Europium(II) orthosilicate has a 2.5 eV band gap. The band gap of Be13Eu is 0 eV, as it is metallic. EuCuBi is a metal, with no band gap. Eu(CdSb)2 is a semiconductor whose band gap is 0.52 eV.